Lu2EuSe4 exhibits an energy gap of around 1.7 eV.

The accepted value for the energy gap of Lu0.5Ho0.5VO4 is 3.68 eV.

The energy gap of Lu3NbO7 is approximately 3.8 eV.

LuRh4B4 has an energy gap of 0 eV. It is a metal.

For Lu2C3, the energy gap is zero.

Another example is Lu2O3, with an energy gap of around 5.5 eV.

LuRu2 is metallic, so its energy gap is 0 eV.

Lu0.5Sc0.5FeO3 is a semiconductor whose energy gap is 1.75 eV.

The energy gap in Lu2SiO5 amounts to approximately 6.6 eV.

The energy gap of LuMo6Se8 is 0 eV, as it is metallic.